Experimental results

Researchers measured YbCu (Pnma) and found that its unit cell is a = 7.565 Å, b = 4.255 Å, c = 5.767 Å, 23.21 Å³ per atom. When K2PbS2O8 (R-3m) is measured, the unit cell is a = 5.476 Å, c = 20.601 Å, 13.72 Å³ per atom. When CdH4Pb2C6N6O8 (C2/c, 293 K) is measured, the unit cell is 10.92 Å³ per atom. When Rb2Te (Fm-3m, powder) is measured, the unit cell is a = 8.49 Å. When Nd2SnS5 (Pbam, 293 K) is measured, the unit cell is a = 7.772 Å, b = 11.218 Å, c = 3.927 Å. When Ba3B6O11F2 (P21, 296 K) is measured, the unit cell is 12.03 Å³ per atom. Researchers measured Cs2SeCl6 (Fm-3m) and found that its unit cell is a = 10.26 Å. When K3Ta2Ag3Se8 (C2/c) is measured, the unit cell is 29.98 Å³ per atom. Researchers measured Y0.98Dy0.02AlO3 (Pnma, doped, orthorhombic perovskite, Pbnm setting, 300 K) and found that its unit cell is a = 5.325 Å, b = 7.369 Å, c = 5.179 Å. When YbH4I3O11 (P-1) is measured, the unit cell is 12.66 Å³ per atom. Researchers measured NdP5O14 (P21/c, 340 K) and found that its unit cell is 12.84 Å³ per atom. Researchers measured SrTaO2N (I4/mcm) and found that its unit cell is a = 5.703 Å, c = 8.054 Å.